For Cu0.675Ga0.62Ge0.365S2, the gap is around 2.24 eV. LuFe2O4's gap is 0.5 eV. The gap of Fe3Sc2Si5 is 0 eV, as it is metallic. The gap of FeAsSe is 0.6 eV. For CaFe2O4, E_g = 1.9 eV. Fe2TiO4 is a semiconductor. Its gap is 2.12 eV.